Bandgap
- Y2I2C2: 0 eV
- CuH3C4IN: 2.28 eV
- LuB2C2: 0 eV
- C2H8CdI2N4S2: 3.83 eV
- RbCdCO3F: 5.35 eV
- La2C2I2: 0 eV
- ThPd2B2C: 0 eV
- Ti3AlC2: 0 eV
- Sc3NiC4: 0 eV
- Lu2C3: 0 eV